SrCdGeSe₄ is known to have a band gap of approximately 1.9 eV. The conduction band of CdGeAs₂ lies 0.53 eV above its valence band. For BaGe₇P₁₂, E_g = 1.6 eV. UGe₃ is metallic, so its band gap is 0 eV. For Mg₂GeSe₄, the band gap is 2.02 eV. Consider GeP, which has a band gap of around 0.9 eV. Going from Ag₆Ge₁₀P₁₂ to GdMnO₃, the band gap rises from 0.76 eV to 1.2 eV. GdScS₃ has a band gap of 2.1 eV. How wide is the band gap in CaGdAlO₄? It's about 4.5 eV.